How wide is the forbidden gap in TlCl? It's approximately 3.2 eV.

Another example is Tl2TeBr6, with a forbidden gap of around 2.06 eV.

For PdTl2, the forbidden gap is zero.

E_g(Tl2GeS3) = 2.3 eV.